V is a metal (E_g = 0 eV).

CeVO₄ is characterized by a band gap of 1.8 eV.

With a band gap of around 3.55 eV, Ca₃V₂O₈ is a wide-gap material.

The valence and conduction bands of Lu0.5Nd0.5VO4 are separated by about 3.65 eV.

The band gap of V₂O₃ (0.6 eV) is narrower than that of YVO₄ (3.7 eV).

V₅Al₈ is a metal, with no band gap.

Lu0.5Ho0.5VO4 has a band gap of about 3.68 eV.

The conduction band of ErV₂BiO₈ lies around 2.63 eV above its valence band.

V₃Ge is a metal (E_g = 0 eV).